formula	unit cell (lab-measured)
SrMn2P2 (P-3m1)	a = 4.168 Å, c = 7.132 Å
Gd2Co3Al9 (Cmcm, powder)	a = 12.788 Å
Hf3Co(CuS4)2 (Fd-3m)	a = 10.321 Å
Mn2Mo3O8 (P63mc)	a = 5.799 Å, c = 10.268 Å, 11.50 Å³ per atom
C14H18MgO (C2/c, 193 K)	9.29 Å³ per atom
N2H14NiC4O6Br2 (P21/c, 293 K)	9.97 Å³ per atom
Sc0.09Ti2.91O5 (C2/m, doped, beta, monoclinic, 300 K)	b = 3.806 Å
TlCu4Se3 (P4/mmm, powder, 300 K)	a = 3.976 Å
C25H23NO (C2)	a = 18.188 Å, b = 7.049 Å, c = 17.257 Å
La3Ni2O5F (I4/mmm, powder, 300 K)	a = 3.984 Å, c = 19.295 Å
Cu2HgGeS4 (Pmn21, powder)	a = 7.688 Å, b = 6.556 Å, c = 6.314 Å
BaVO2.9 (P-3m1, 5-layer polytype)	a = 5.721 Å, c = 11.685 Å